Researchers measured BaTiS3 (P63cm, along c, 255 to 325 K) and found that its linear thermal expansion coefficient is 13.2 10⁻⁶/K.

Researchers measured SiC (P63mc, 6-layer polytype, along c, 300 K) and found that its linear thermal expansion coefficient is 2.255 10⁻⁶/K.

Researchers measured Fe0.9934Ti0.0018Mn0.0028S1.002 (P4/nmm, along c, 293 to 453 K) and found that its linear thermal expansion coefficient is 29.8 10⁻⁶/K.

When TiFe2Al (Fm-3m, powder, 300 to 1100 K) is measured, the linear thermal expansion coefficient is 14.55 10⁻⁶/K.

When C4H9NO3 (P212121, 323 to 403 K) is measured, the linear thermal expansion coefficient is 30.3 10⁻⁶/K.

When ZrSiO4 (I41/amd, along c, 304 to 1158 K) is measured, the linear thermal expansion coefficient is 6 10⁻⁶/K.

When Sm2O3 (Ia-3, 273 to 1223 K) is measured, the linear thermal expansion coefficient is 8.8 10⁻⁶/K.

When Eu2O3 (C2/m, powder, along b, 298 to 1273 K) is measured, the linear thermal expansion coefficient is 13.43 10⁻⁶/K.

Researchers measured InAs (F-43m, 300 K) and found that its linear thermal expansion coefficient is 4.52 10⁻⁶/K.

Researchers measured ZnSb (Pbca, powder, orthorhombic ZnSb, along c, 300 K) and found that its linear thermal expansion coefficient is 4.04 10⁻⁶/K.

When Al2O3 (R-3c, along c, 293 to 1073 K) is measured, the linear thermal expansion coefficient is 8.11 10⁻⁶/K.

When Ru (P63/mmc, polycrystal, 298 K) is measured, the linear thermal expansion coefficient is 6.4 10⁻⁶/K.

When Si (Fd-3m, 300 K) is measured, the linear thermal expansion coefficient is 2.6 10⁻⁶/K.

When TiSi2 (Cmcm, film, 295 to 648 K) is measured, the linear thermal expansion coefficient is 10.9 10⁻⁶/K.

Researchers measured Y5.64Yb0.3Er0.06WO12 (R-3, in the basal plane, 303 to 573 K) and found that its linear thermal expansion coefficient is 10.7 10⁻⁶/K.

When NaAlSi3O8 (P-1, 295 K) is measured, the linear thermal expansion coefficient is 9.63 10⁻⁶/K.